For Zr2Ru3Si4, the bandgap is zero.

Ag2CdSiS4 exhibits a bandgap of 2.56 eV.